How wide is the band gap in Ag3CuS2? It's 1.05 eV.

Consider Ag3AuTe2, which has a band gap of 0.58 eV.